| compound | unit cell, experimental |
|---|---|
| Ge0.6Sn0.4Sb4Te7 (P-3m1) | a = 4.281 Å, c = 23.88 Å |
| CrFe2Se4 (C2/m) | b = 3.54 Å |
| YAl3B4O12 (R32) | a = 9.293 Å, c = 7.236 Å, 9.02 Å³ per atom |
| CuInSe0.5S1.5 (I-42d) | a = 5.589 Å |